Mo3Os
Gap: 0 eV

BaGe7P12
Gap: 1.6 eV

NiPS3
Gap: 1.6 eV

CdP2
Gap: 2.02 eV